Table 4. Band gap of some solids
Material	Eg (eV)
Ba2Mg(BO2)6	6.97
Nb3O7F	3.39
Pb2NbO2(SeO3)2Cl	3.67
zinc oxide	3.35